Some typical values of the bandgap are 3.93 eV for Na₂Ga₂SiS₆ and 1.4 eV for AgGa0.5In0.5Se2.